Table 1. Band-gap energy of some solids
Material	Eg (eV)
trimanganese tellurate (Mn₃TeO₆)	2.6
MnAl₃	0
EuMn₂P₂	0.68
manganese thiogallate	3.47
gadolinium manganite (GdMnO₃)	1.2
dimanganese trioxide	0.45